Band-gap energy
- Er(FeGe)₂: 0 eV
- ErAgGe: 0 eV
- CeErS₃: 1.3 eV
- ErMnO₃: 1.6 eV